| Material | Gap (eV) |
|---|---|
| LaZnPO | 1.5 |
| PdP2 | 0.65 |
| MoRuP | 0 |
| Ge30P16Te8 | 0.62 |
| Rb4GeP4S12 | 3.0 |
| GeP | 0.9 |
| FePSe3 | 1.3 |
| CoPS | 0.4 |
| LaRu2P2 | 0 |
| Cd3P2 | 0.55 |